Reported measurements

As measured, Ba5Ta3NbO15 (P-3m1) is found to have a unit cell of a = 5.8 Å, c = 11.82 Å.

C6H4N2O (P21/c, 295 K) was studied experimentally, and its unit cell equals a = 7.874 Å, b = 6.058 Å, c = 11.628 Å.